Values from experiment

NiS2 (Pa-3, roughly, by neutron diffraction, on a powder) by measurement -> Néel temperature 39 K
Ca2NiWO6 (P21/c, by magnetic susceptibility, on a polycrystal) by measurement -> Néel temperature 52.5 K
CeAgAs2 (Pbcm, the upper of two transitions, by magnetic susceptibility, on a single crystal) by measurement -> Néel temperature 6 K
Nd3BWO9 (P63, by heat capacity, on a single crystal) by measurement -> Néel temperature 0.3 K
NdGa3Cu (I4mm, by heat capacity and susceptibility, on a single crystal) by measurement -> Néel temperature 3.3 K
MnSb2O6 (P321, by neutron diffraction, on a powder) by measurement -> Néel temperature 11.9 K
TiFeO3 (R-3) by measurement -> Néel temperature 58 K
BaCo2(AsO4)2 (R-3, from the magnetic susceptibility, on a powder) by measurement -> Néel temperature 5.4 K